It takes 2.22 eV to lift an electron across the gap of Cu6PS5Cl. The gap in BaZn(TeO3)Cl2 amounts to about 4.48 eV. Hg3S2Cl2 has a 2.56 eV gap. HgCl2 is characterized by a gap of around 4.4 eV.